{"formula": "K2SnCl6 (Fm-3m, powder, P21/n setting, 40 K): Monoclinic angle beta of K2SnCl6 at 40 K in the P21/n setting of P21/c (90 degrees in cubic Fm-3m)", "source": "experimental", "value [degrees]": 90.341}
{"formula": "Mn3Ge (P63/mmc, powder): Approximate angle of the Mn moments from the c axis under 3.6 GPa of hydrostatic pressure, below room temperature (90 degrees is the coplanar triangular antiferromagnet at ambient pressure, 0 is a ferromagnet along c)", "source": "experimental", "value [degrees]": 30}
{"formula": "Ce (Fm-3m): Monoclinic angle beta of C2/m alpha''-Ce (four-atom cell) at 8.3 GPa and room temperature", "source": "experimental", "value [degrees]": 113.1}